- Pd (Fm-3m): Change in volume per metal atom of fcc Pd when 25 at.% of the Pd is replaced by Cu, V(Pd0.75Cu0.25) minus V(Pd), without hydrogen (negative: the lattice contracts): value (measured) -0.64 A^3 per metal atom